Co(SiP)3 ($E_g$ = 1.46 eV) is a semiconductor.

CoHf2 is a metal, with no forbidden gap.

CoCr2O4 is known to have a forbidden gap of 2.5 eV.

CoIn8Y2 has no forbidden gap: it is a metal.